$E_g$(Na2SrGeS4) = 3.8 eV. For Sr2FeNbO6, the bandgap is 2.06 eV. BaSrZnWO6 is a wide-gap material. Its bandgap is approximately 3.5 eV. SrCu2O2 ($E_g$ = 3.3 eV) is a wide-gap material.